Table 8. Energy gap of some solids
Material	E_g (eV)
CdGeAs2	0.53
InAs0.81P0.19	0.56
Na0.35K0.65AsSe2	2.01
Ag3AsS3	2.0